It takes about 0.26 eV to lift an electron across the gap of CdSnAs₂. Another example is In0.93Ga0.07As, with a gap of 0.48 eV. LiEuAsS₃ has a gap of 2.0 eV. For Tl₃AsSe₃, the gap is 1.3 eV.